It takes around 1.8 eV to lift an electron across the bandgap of GdFe₂BiO₆.

For BiI0.3Br0.7, the bandgap is around 0.2 eV.